It takes 3.75 eV to lift an electron across the gap of strontium orthovanadate (Sr3V2O8). What is the gap of FeGa5U? It has none, as it is a metal. UAl3Ni2 has a gap of 0 eV. It is a metal. Elemental uranium (U) has a gap of 0 eV. It is a metal.